Ga0.25Al0.75As is a semiconductor whose bandgap is 2.0 eV. GaP0.8As0.2 has a 2.2 eV bandgap. Take the bandgap of CdAs2 to be approximately 1.0 eV. Take the bandgap of GeAs to be around 0.8 eV. Cd3As1.32P0.68 exhibits a bandgap of 0.23 eV. SrCr2As2 is a metal (E_g = 0 eV). The conduction band of Cu3AsSe4 (I-42m) lies approximately 0.88 eV above its valence band. As2S3 exhibits a bandgap of 2.5 eV. LaNiAsO is a metal, with no bandgap. With a bandgap of 0.58 eV, RbZn4As3 is a semiconductor.